CsLa₂Ti₂NbO₁₀ possesses a band gap of 3.85 eV. Zr0.8Ti0.2S3 and PbHg₃Ti₄O₁₂ have band gaps of 1.65 and 2.12 eV, respectively. Eg(Ti0.95Zr0.05O2) = 2.81 eV. Samarium dititanate (Sm₂Ti₂O₇) exhibits a band gap of about 3.5 eV. Ti₇₅Ta₂₅ is a metallic conductor, and has no band gap.